La2C3 has no band gap: it is a metal.

ScC is a metallic conductor, and has no band gap.

$E_g$(CoC2(SN)2) = 3.2 eV.

For C22H14 (P-1), the band gap is 1.78 eV.

CaC6 is a metallic conductor, and has no band gap.

LaBrC is a metal ($E_g$ = 0 eV).

For B4C, $E_g$ = 2.09 eV.

C22H18NPCuI possesses a band gap of 2.3 eV.

How wide is the band gap in CF0.5? It's around 2.2 eV.

The band gap of Ca5C60 is 0 eV, as it is metallic.